For Cd0.95Be0.05Te, E_g = 1.64 eV. What is the band gap of Al2Te3? It is 2.5 eV. CsCdInTe3 has a band gap of 1.78 eV. The conduction band of ZnGaTe2 lies about 1.2 eV above its valence band. PbTe0.5Se0.35S0.15's band gap is 0.33 eV. Take the band gap of Co2Ge3Te3 to be approximately 0.77 eV.